Cu0.65Ga0.615Ge0.375S2 has a wider forbidden gap (2.36 eV) than Ga0.2In1.8Se3 (1.98 eV).